Band gap
- HgO: 2.2 eV
- Rb2Hg6S7: 1.55 eV
- Cd4HgTe5: 1.05 eV
- Cu2HgGeS4: 1.6 eV